Experimental results

- Ti (P63/mmc, film): Lattice constant c, along the stacking direction, of the hcp Ti layers in a Nb-rich Ti(0001)/Nb(011) multilayer whose layers are thick enough for Ti to stay hcp rather than turn bcc: value (measured) 4.68 A
- CeO2 (Fm-3m, powder, 295 K): Mean Nd–O first-shell distance around Nd on the Ce site in CeO2 with 5 mol% Nd and compensating oxygen vacancies (longer than the mean Ce–O distance of 2.3575 Å in the same sample): value (measured) 2.448 A
- FePt (P4/mmm, polycrystal, 295 K): Lattice constant c of L10 FePt under a pressure of 11.8 GPa at room temperature, down from 3.7261 A at 0.1 GPa: value (measured) 3.663 A
- BeO (P63mc, powder, 2373 K): Lattice constant a of tetragonal P42/mnm (beta) BeO, four formula units per cell, at 2100 °C, after the transition from wurtzite: value (measured) 4.75 A
- K2PdBr4 (P4/mmm): Pd-halogen bond length, averaged over the shared Br/Cl site, with 44% of the Br in K2PdBr4 replaced by Cl (K2PdBr2.24Cl1.76): value (measured) 2.3934 A
- TiN (Fm-3m, film): (200) lattice plane spacing d200 (half the cubic lattice constant) of N-deficient TiN with 3.0 at.% B (of all atoms) on N sites, grown without extra Ti; the spacing itself, up from 2.129 Å in B-free TiN0.87: value (measured) 2.142 A
- P3N5 (Imm2, powder, 295 K): Lattice constant c (the polar axis, Imm2) of gamma-P3N5 compressed to 9.1 GPa at room temperature, down from 4.39920 A at ambient pressure: value (measured) 4.274 A
- Sb2Te (P-3m1, powder): Stacking-axis length c of Sb2Te-type Sb70Te30 with 7.5 at.% Sn, down from 17.618 A without Sn (the doped cell is slightly sheared and was refined in C2/m): value (measured) 17.414 A
- NiO (R-3m, film): Cubic rock-salt lattice constant of a NiO film with 12% Fe in place of Ni, unchanged from 4.172 A undoped: value (measured) 4.172 A
- Al5Mo (P321): Lattice constant c of the hexagonal high-temperature form of MoAl5 (WAl5 type, 2 formula units per cell; reported in P63, also described in P6322): value (measured) 8.86 A
- Ca2N (R-3m, powder, 295 K): Lattice constant c (hexagonal axes, across the layers) of layered R-3m Ca2N compressed to 0.8 GPa at room temperature: value (measured) 18.76 A
- K2SnCl6 (P4/mnc, powder, P21/n setting, 40 K): Lattice constant b (unique axis) of the low-temperature monoclinic phase (No. 14) at 40 K, in the P21/n setting, whose axes correspond to those of the P4/mnc cell: value (measured) 7.012 A